For Zr4Rh2O, the band gap is zero. Rhodium ditelluride is metallic, so its band gap is 0 eV. Sc6RhTe2 has a band gap of 0 eV. It is a metal. What is the band gap of Ca3B6Rh8? It has none, as it is a metal. Y2Rh3Sn5 is a metallic conductor, and has no band gap. The band gap in Rh2O3 (I) amounts to approximately 1.4 eV. LaRhSi3 is a metal, with no band gap. The band gap of NbPRh is 0 eV, as it is metallic. RhGe4 is a metallic conductor, and has no band gap. What is the band gap of Bi4Rh? It has none, as it is a metal.